The band gap is 0 eV for CaAl2Si2, 0 eV for Ca5C60, 1.17 eV for Ba0.928Ca0.072Si2 and 3.5 eV for calcium titanium trioxide.